Ag5P(S2Cl)2 is a semiconductor with a band gap of 2.71 eV.

Take the band gap of copper iron disulfide (CuFeS2) to be 0.53 eV.

How wide is the band gap in Ba2ThCu2S5? It's 1.86 eV.

E_g(Cu2GeS0.6Se2.4) = 1.07 eV.

CeYbS3's band gap is 1.3 eV.

MnSb2S4 is a semiconductor whose band gap is about 1.0 eV.